Laboratory data

GdB2Rh3 (P6/mmm, by low-field ac susceptibility) | measured | Curie temperature 91 K
EuH2 (Pnma) | measured | Curie temperature 16.2 K